Experimental results

composition	value (lab-measured) [muB per Be atom]
Fe (Im-3m): Slope of the mean saturation moment per atom of bcc Fe-Be alloys with Be atomic fraction, i.e. the change in total moment for each Be atom replacing Fe (negative: the moment falls, as in simple dilution; uncertainty 0.108)	-2.262